Experimental results

Cu1.79Bi0.21O (Pn-3m, film, optical reflectance) by measurement -> band gap 2.22 eV
Bi2YO4Cl (P4/mmm, powder, diffuse reflectance) by measurement -> band gap 2.5 eV
Cd0.45Mg0.55Se (P63mc, luminescence and transmission spectra, 40 K) by measurement -> band gap 2.82 eV
Se (P3221, film, band-to-band photoluminescence peak, 0 K) by measurement -> band gap 1.86 eV